Experimental results

composition	value (experimental) [% of Cu or In sites]
InCuS2 (I-42d, powder): Largest share of Cu or In sites replaced by Mn at which CuInS2 was found to stay single-phase chalcopyrite, its lattice expanding linearly with Mn content; for the Cu site (Cu1-yMnyInS2) this was also the highest content tried, so it is a lower bound on the solubility there	10